Going from B6Si to Y2SiO5, the band gap rises from 0.5 eV to 6.69 eV. SiO2 is characterized by a band gap of around 9.0 eV. Consider ZnCe6Si2S14, which has a band gap of about 1.8 eV.